Values from experiment

| compound | melting point [K], experimental |
|---|---|
| Rb2TeBr6 (Fm-3m) | 959 |